Ag0.5In0.5ZnS2 exhibits a band gap of 1.95 eV.

The band gap in ZnSc2S4 amounts to approximately 2.1 eV.

BaZn2As2 exhibits a band gap of about 0.23 eV.

The band gap of CaMg1.42Zn0.58N2 is around 2.8 eV.

Consider Zn0.97Cd0.03Se, which has a band gap of around 2.66 eV.

What is the band gap of Zn0.83Cd0.17Se? It is 2.49 eV.

For Zn3V2TeO10, $E_g$ = 2.96 eV.

$E_g$(Ag2ZnGeS4) = 2.5 eV.

ZnMoO4 has a band gap of 3.22 eV.

CsZnLaTe3's band gap is 2.12 eV.